The conduction band of gallium phosphate lies 7.1 eV above its valence band.

Take the band gap of Ag6PS5Cl to be 2.01 eV.

Consider KB3P2S10, which has a band gap of about 3.49 eV.

For Rb6(PS5)(P2S10), E_g = 2.3 eV.